BaYSi₄N₇
Band gap: 4.9 eV

Ba₃Zr₂S₇
Band gap: 1.28 eV

Ba₃LaNb₃O₁₂
Band gap: 4.07 eV

NaBa₄Ge₃S₁₀Cl
Band gap: 3.49 eV

BaIn₂O₄
Band gap: 2.8 eV

Cu₂BaGeS₄
Band gap: 2.49 eV